Table 2. Bandgap of some solids
Material	Eg (eV)
CsTaWO6	3.5
SrHfO3	6.1
TiOCl	1.8
(Al0.17Ga0.83)2O3	4.98